Band-gap energy
- aluminum phosphide: 2.45 eV
- Mn2Al3: 0 eV
- uranium dialuminide (UAl2): 0 eV
- Al0.9In1.1Se3: 2.3 eV